Eg(Cs2SnCl2.35Br3.65) = 3.4 eV.

The band gap in Rb2Sn2S8 amounts to 2.16 eV.

K2Ag2SnS4 is characterized by a band gap of approximately 2.66 eV.

The band gap is 2.9 eV in Sn3O4, against 0.9 eV in Cu2HgSnS4.

Cu2MnSnSe4's band gap is approximately 0.88 eV.